Laboratory data

Pr2Zn6Ge3 (P-62m, at 1.5 K, by neutron diffraction, for Pr) | lab-measured | ordered moment 3 μB